## Tl (P63/mmc, film): Relative pressure shift d(ln omega)/dP of the longitudinal phonon peak of Tl at 9.5 meV, under hydrostatic pressure up to 9 kbar at liquid-helium temperature; positive means the phonon stiffens on compression
Experimental results
value: 5.45 1e-6 1/bar

## Sn (I41/amd, film, 1 K): Relative shift with hydrostatic pressure, d ln(ω)/dP, of the singularity at 14.2 meV in the phonon spectrum of β-Sn, between 0 and about 10 kbar at 1 K (positive means stiffening on compression; uncertainty about 13%)
Experimental results
value: 3.9 1e-6 1/bar

## Sn (I41/amd, film, 1 K): Relative shift with hydrostatic pressure, d ln(ω)/dP, of the singularity at 7.6 meV in the phonon spectrum of β-Sn, between 0 and about 10 kbar at 1 K (positive means stiffening on compression; uncertainty about 40%)
Experimental results
value: 6.5 1e-6 1/bar

## Sn (I41/amd, film, 1 K): Relative shift with hydrostatic pressure, d ln(ω)/dP, of the singularity at 3.5 meV in the phonon spectrum of β-Sn, between 0 and about 10 kbar at 1 K (positive means stiffening on compression; uncertainty about 20%)
Experimental results
value: 6.3 1e-6 1/bar